## Pt (Fm-3m)
Experimental results
melting point: 2043 K